Take the bandgap of Ba2As2S5 to be 2.02 eV.

The accepted value for the bandgap of ruthenium diarsenide is about 0.8 eV.

How wide is the bandgap in As0.72P0.28? It's around 0.17 eV.

Cadmium diarsenide (CdAs2) is a semiconductor whose bandgap is around 1.0 eV.